Measured properties

compound	direction of the moments (measured)
V2O3 (C2/c, about 71° from the rhombohedral phase's threefold axis, at a low temperature, by neutron diffraction, on a powder and single crystals)	perpendicular to the 5.0 Å axis
Ba2NiWO6 (Fm-3m, at 4.2 K, by neutron diffraction, on a polycrystal)	perpendicular to [111]
CsMnBi (P4/nmm, at 8.5 K, by neutron diffraction, on a powder)	along c
Gd2Sn2O7 (Fd-3m, at a low temperature, by Mössbauer spectroscopy)	perpendicular to each Gd site's local [111] axis
Gd(SiNi)2 (I4/mmm, of the Gd moments, with k = (0.207, 0, 0.903), at a low temperature, by neutron diffraction, for Gd)	along [010]
Ni3TeO6 (R3)	along c
MnMoO4 (C2/m, for the two Mn sites, at 5.5 K, by neutron diffraction, on a powder)	perpendicular to the 9.5 Å axis, at 67° and 58° to the 10.5 Å axis
NaCrSe2 (R-3m, at 4.2 K, by neutron diffraction, on a powder)	in the basal plane
EuAl2Ge2 (P-3m1, at 6 K, by neutron diffraction, on a single crystal)	in the basal plane
MnPSe3 (R-3, at 15 K, by neutron diffraction, on a powder)	in the basal plane
Sr2Cu(ClO)2 (I4/mmm, down to 10 K)	along [110]
CeCo2P2 (I4/mmm, of the Co moments, by neutron diffraction, on a powder, for Co)	along c
CoTeMoO6 (P21212, at 5 K, by neutron diffraction, on a single crystal)	perpendicular to the 8.8 Å axis
CeB2C2 (P4/mbm, at 4.7 K, by neutron diffraction, on a powder)	along [110]
NpSi2Ru2 (I4/mmm, of the Np moments, below 27.5 K, by neutron diffraction, on a single crystal, for Np)	along c
FePO4 (Pnma, with a small component along the 5.8 Å axis, at 2 K, by neutron diffraction, on a powder)	mostly along the 9.8 Å axis
GdSi2Pt2 (P4/nmm, below 7 K, by magnetic susceptibility, on a single crystal)	in the basal plane